Pb₃Se₂Br₂ is known to have a bandgap of 1.48 eV.

Another example is Cs2SnCl5.77Br0.23, with a bandgap of about 4.63 eV.